Table 5. Band gap of some solids
Material	Eg (eV)
Ce2SiS5	2.34
Ce2Ni3Si5	0